V has a band gap of 0 eV. It is a metal.

Ti0.997V0.003O2 exhibits a band gap of around 3.16 eV.

The accepted value for the band gap of RbVO₃ is 3.1 eV.

For Al₁₀V, the band gap is zero.